Table 2. Band gap of some solids
Material	Eg (eV)
Zn0.9Mn0.1Ga2Se4	2.34
NaMnPO₄	5.18
Mn₂B	0
MnCr₂O₄	2.5
Rb₂MnP₂Se₆	2.41
IrMn₃	0